LiPPbO4 (Pna21) by measurement -> unit cell a = 7.95 Å, b = 18.46 Å, c = 4.93 Å, 12.9 Å³ per atom
CoSnF6 (R-3, powder) by measurement -> unit cell a = 5.21 Å
Al2SiO5 (P-1) by measurement -> unit cell 9.2 Å³ per atom
GdRh5 (P6/mmm) by measurement -> unit cell a = 5.17 Å, c = 4.31 Å, 16.6 Å³ per atom
BaZnF4 (Cmc21, 150 K) by measurement -> unit cell a = 4.19 Å, b = 14.54 Å, c = 5.84 Å, 14.8 Å³ per atom
Zr2.025Ni2Sn0.975 (P42/mnm) by measurement -> unit cell a = 7.07 Å, c = 6.82 Å
Ba1.5Sr1.5MgNb2O9 (P-3m1) by measurement -> unit cell a = 5.75 Å, c = 7.03 Å
NbRh3 (Pm-3m) by measurement -> unit cell a = 3.87 Å, 14.4 Å³ per atom
Sn2PdAu (P63/mmc) by measurement -> unit cell a = 4.15 Å, c = 5.57 Å
Cr2NiO4 (I41/amd, 200 K) by measurement -> unit cell a = 5.81 Å, c = 8.48 Å, 10.2 Å³ per atom
LaAl2 (Fd-3m, powder) by measurement -> unit cell a = 8.15 Å
ErCrB4 (Pbam, polycrystal) by measurement -> unit cell a = 5.91 Å, b = 11.41 Å, c = 3.44 Å
KInTe2 (I4/mcm) by measurement -> unit cell a = 8.52 Å, c = 7.39 Å, 33.5 Å³ per atom
Sn0.95Fe0.05O2 (P42/mnm) by measurement -> unit cell a = 4.74 Å, c = 3.19 Å
K4BeP2 (R-3m) by measurement -> unit cell a = 5.59 Å, c = 25.13 Å
LaYbO3 (Pnma, powder) by measurement -> unit cell a = 6.03 Å, b = 8.43 Å, c = 5.84 Å
U2AgGe2O12 (Ama2, 273 K) by measurement -> unit cell a = 7.12 Å, b = 10.77 Å, c = 14.02 Å, 15.8 Å³ per atom
CeCu2.2Si0.79Ge1.21 (I4/mmm, 1.6 K) by measurement -> unit cell a = 4.11 Å, c = 10.01 Å
UCo0.98Ru0.02Al (P-62m, 295 K) by measurement -> unit cell a = 6.69 Å, c = 3.97 Å
DyCuSeO (P4/nmm, powder) by measurement -> unit cell a = 3.89 Å, c = 8.7 Å
VGaCo2 (Fm-3m) by measurement -> unit cell a = 5.78 Å, 12.1 Å³ per atom
Li2.8As0.8Se0.2 (Fm-3m) by measurement -> unit cell a = 6.16 Å
Na5Ho(WO4)4 (I41/a, powder, 300 K) by measurement -> unit cell a = 11.44 Å, c = 11.34 Å
K3Cu3AlO2(SO4)4 (P-1, triclinic) by measurement -> unit cell a = 4.93 Å, b = 11.92 Å, c = 14.58 Å